The energy gap of CsHgNCl2O3 (3.1 eV) is narrower than that of Cs2Nb4O11 (3.7 eV). With an energy gap of 2.44 eV, Cs2Sn2S6 is a semiconductor. The accepted value for the energy gap of CsTaWO6 is 3.5 eV.